| Compound | Band-gap energy (eV) |
|---|---|
| AuIn | 0 |
| Ga0.8In1.2Se3 | 2.19 |